Reported measurements

Experiment gives YbMn2Ge2 (I4/mmm) a unit cell of a = 4.043 Å, c = 10.941 Å, 17.89 Å³ per atom. Experiments find that Al2Si2Pb2O9 (Pbcn) has a unit cell of a = 6.898 Å, b = 10.691 Å, c = 9.741 Å, 11.97 Å³ per atom. Experiments find that Ba5LiNb4O15 (R-3m, 298 K) has a unit cell of a = 5.801 Å, c = 35.675 Å, 13.86 Å³ per atom. Experiment gives NdCo2B2 (P-1, 300 K) a unit cell of 12.69 Å³ per atom. Experiment gives PbCO3 (Pnma) a unit cell of a = 6.141 Å, b = 5.179 Å, c = 8.492 Å, 13.50 Å³ per atom. Experiments find that LuVO3 (Pnma) has a unit cell of a = 5.561 Å. Experiments find that PrSb2Pd (P4/nmm) has a unit cell of a = 4.476 Å, c = 9.818 Å, 24.59 Å³ per atom. Experiments find that Cu0.61Ga0.625Ge0.385S2 (I-42d) has a unit cell of a = 5.321 Å, c = 10.186 Å. Experiment gives CoB (Pnma, powder) a unit cell of a = 5.247 Å, b = 3.045 Å, c = 3.954 Å. Experiment gives SnBi6Te10 (R-3m, powder, 300 K) a unit cell of a = 4.387 Å, c = 102.438 Å. Experiments find that Tb11Pd4In9 (Cmmm, powder) has a unit cell of a = 14.54 Å, b = 21.872 Å, c = 3.674 Å. Experiments find that KNaS2O7 (P-1) has a unit cell of 14.00 Å³ per atom. Experiment gives NbC (Fm-3m) a unit cell of a = 4.4 Å, 10.65 Å³ per atom. Experiment gives KPtF6 (R-3, 100 K) a unit cell of c = 7.283 Å. Experiments find that Co3Te2P2O14 (C2/m, 300 K) has a unit cell of 12.97 Å³ per atom. Experiments find that Eu4As2O (I4/mmm) has a unit cell of a = 4.792 Å, c = 16.193 Å. Experiments find that C22H13 (P-1, 296 K) has a unit cell of 9.60 Å³ per atom. Experiment gives Cu3Mo2O9 (Pna21) a unit cell of a = 7.659 Å, b = 14.613 Å, c = 6.875 Å, 13.74 Å³ per atom. Experiments find that CsC2S2NO4F6 (C2/c) has a unit cell of 16.60 Å³ per atom. Experiment gives BaO2 (I4/mmm) a unit cell of a = 3.802 Å, c = 6.779 Å, 16.33 Å³ per atom. Experiments find that PtO2 (P42/mnm, powder) has a unit cell of a = 4.485 Å, c = 3.13 Å. Experiment gives LuNiSb (F-43m) a unit cell of a = 6.219 Å, 20.04 Å³ per atom. Experiments find that BaSn2.8In0.2 (P63/mmc, hexagonal Ni3Sn type, 120 K) has a unit cell of a = 7.26 Å, c = 5.382 Å. Experiment gives Hg3S2Cl2 (I213, powder) a unit cell of a = 8.94 Å. Experiment gives Cs3Ga2F9 (P63cm) a unit cell of a = 10.945 Å, c = 14.756 Å, 18.22 Å³ per atom. Experiment gives CuH3C5SIN3 (P21/c, 293 K) a unit cell of 15.58 Å³ per atom. Experiments find that TbZn (Pm-3m) has a unit cell of a = 3.561 Å, 22.58 Å³ per atom. Experiment gives V6PbO11 (P63/mmc) a unit cell of a = 5.831 Å, c = 13.301 Å, 10.88 Å³ per atom. Experiment gives C8H13NS (P-1, 293 K) a unit cell of 9.67 Å³ per atom. Experiments find that FeH8Cl2O4 (P21/c) has a unit cell of 11.04 Å³ per atom. Experiment gives DyCuAs2 (P4/nmm, powder) a unit cell of a = 3.884 Å. Experiment gives Nd2Zn15Ge2 (R-3m) a unit cell of a = 9.057 Å, c = 13.262 Å, 16.53 Å³ per atom.